With a band gap of approximately 1.79 eV, Tl0.8In0.8Sn0.2Se2 is a semiconductor.

For Tl3AsSe3, E_g = 1.3 eV.